HfTaC2 (Fm-3m, 95.7% dense) by measurement -> Young's modulus 549 GPa
Cr (Im-3m) by measurement -> Young's modulus 280 GPa
Ga2O3 (C2/m) by measurement -> Young's modulus 209.3 GPa
FeB (Pnma) by measurement -> Young's modulus 350 GPa
TiC (Fm-3m) by measurement -> Young's modulus 473 GPa
HfC0.967 (Fm-3m, 296 K) by measurement -> Young's modulus 461.9 GPa
Ho (P63/mmc) by measurement -> Young's modulus 65.2 GPa
YbAl3 (Pm-3m, polycrystal, 295 K) by measurement -> Young's modulus 174 GPa
MgB2 (P6/mmm, ceramic) by measurement -> Young's modulus 273.5 GPa
Ta0.38Fe0.62 (P63/mmc) by measurement -> Young's modulus 282 GPa
Ca(HO)2 (P-3m1) by measurement -> Young's modulus 51.4 GPa
Ti6AlSiC4 (P63/mmc, 300 K) by measurement -> Young's modulus 322 GPa